The conduction band of Zn₂InGaO₅ lies approximately 3.23 eV above its valence band.

Another example is CuInS0.4Se1.6, with a band gap of 0.99 eV.

The accepted value for the band gap of In1.6Ga0.4HgSe4 is 1.69 eV.

The band gap in Al0.9In1.1Se3 amounts to approximately 2.3 eV.

The conduction band of BaIn₂O₄ lies 2.8 eV above its valence band.

For CuIn₅Te₈, the band gap is approximately 0.94 eV.